Values from experiment

[measured] Sr2GaSbO6 (I4/m, powder, diffuse reflectance, 295 K): band gap = 3.52 eV
[measured] MoSe2 (P63/mmc, monolayer, STS dI/dV band-edge fitting): band gap = 2.25 eV
[measured] In2Ga3N5 (P63mc, optical transmission): band gap = 2.05 eV
[measured] WSe2 (P63/mmc, 2H, time-resolved ARPES): band gap = 1.3 eV
[measured] BaCu2GeSe4 (P31, powder, optical): band gap = 1.91 eV
[measured] Sb2Se3 (Pnma, nanostructure, external quantum efficiency): band gap = 1.24 eV
[measured] Te (P3221, film, 4.6 nm, scanning tunnelling spectroscopy): band gap = 0.63 eV
[measured] GaSeB0.005 (P-6m2, optical absorption, 295 K): band gap = 1.98 eV
[measured] Zn0.74Mg0.26O (P63mc, wurtzite, optical transmission): band gap = 3.83 eV
[measured] Cu1.93Zn0.98Si1.03Se4 (Pmn21, diffuse reflectance, 295 K): band gap = 2.22 eV
[measured] YVO4 (I41/amd, optical absorption): band gap = 3.78 eV
[measured] AgBr0.75I0.25 (Fm-3m, analysis of the indirect optical absorption edge, 4.2 K): band gap = 2.45 eV
[measured] YNbO4 (C2/c, transmittance): band gap = 4.4 eV
[measured] Sr3Ti2O7 (I4/mmm, powder, UV-visible diffuse reflectance): band gap = 3.14 eV
[measured] Mg0.95Co0.05TiO3 (R-3, film, optical band gap): band gap = 3.95 eV
[measured] La0.03Ca0.97SnO3 (Pnma, film, optical transmission and reflection): band gap = 4.64 eV
[measured] Ba(CuSe)2 (Pnma, powder, diffuse reflectance, 295 K): band gap = 1.8 eV
[measured] Ag0.5Ga0.5Ge0.5Se2 (I-42d): band gap = 1.86 eV
[measured] GaAs0.5Sb0.5 (F-43m, photoluminescence, 300 K): band gap = 0.74 eV
[measured] ZnO (P63mc, nanostructure, UV-vis absorption with integrating sphere): band gap = 3.19 eV
[measured] PbBiO2Br (I4/mmm, optical absorption edge): band gap = 2.47 eV
[measured] Li2MnO3 (C2/m, powder, diffuse reflectance): band gap = 2.17 eV
[measured] WSe2 (P63/mmc, monolayer, single layer, scanning tunneling spectroscopy, 77 K): band gap = 2.12 eV
[measured] Si3N4 (Fd-3m): band gap = 5.05 eV
[measured] CsBa2Nb3O10 (P4/mmm, powder, diffuse reflectance): band gap = 3.25 eV
[measured] LaOBiS2 (P4/nmm, powder, tetragonal layered, CeOBiS2 type, diffuse reflectance): band gap = 1.0 eV
[measured] CuTaN2 (R-3m, powder, delafossite, diffuse reflectance): band gap = 1.5 eV
[measured] EuMn2P2 (P-3m1, trigonal CaAl2Si2-type, FTIR transmission, 300 K): band gap = 0.68 eV
[measured] Ba2ZrTiO6 (Pm-3m, diffuse reflectance): band gap = 3.3 eV
[measured] BiOBr0.5I0.5 (P4/nmm, tetragonal layered solid solution, UV-visible diffuse reflectance): band gap = 2.04 eV
[measured] LaAgSiS4 (Ama2, powder, diffuse reflectance): band gap = 2.62 eV
[measured] InP (P63mc, nanostructure, photoluminescence, 300 K): band gap = 1.42 eV